| Material | Forbidden gap (eV) |
|---|---|
| Cu6Ge6O24H12 | 3.76 |
| Sr2CoGe2S6O | 2.77 |
| NaBrO3 | 4.85 |
| Sr3Fe2Cl2O5 | 2.2 |
| ScV0.2P0.8O4 | 4.18 |
| Bi4Cl3IO4 | 2.24 |
| InGaZn9O12 | 3.02 |
| Sr2MoO4 | 0 |
| Ag5IO6 | 1.4 |
| BiRhO3 | 1.3 |